The conduction band of Cu2Ga2.4ZnS5.6 lies 2.3 eV above its valence band.

Take the band gap of CuGa0.75In0.25Se2 to be around 1.46 eV.

It takes approximately 3.39 eV to lift an electron across the band gap of Ga0.999Eu0.001N.

Copper gallium diselenide (CuGaSe₂) possesses a band gap of 1.68 eV.